It takes 4.5 eV to lift an electron across the band gap of CaGdAlO₄.

TbCrO₃ is characterized by a band gap of around 3.27 eV.

Sr₂CaWO₆ has a 3.6 eV band gap.

LiTa₃(Bi₂O₇)₂ is characterized by a band gap of about 3.5 eV.

With a band gap of 2.31 eV, LaCuOTe is a semiconductor.

Ca₂CuO₃'s band gap is 1.7 eV.

SmNbO₄ has a 4.95 eV band gap.

What is the band gap of Zn0.51Ga0.49N0.49O0.51? It is 2.65 eV.

With a band gap of around 2.44 eV, SrCrO₄ is a semiconductor.

Take the band gap of Ag₂CrO₄ to be 1.8 eV.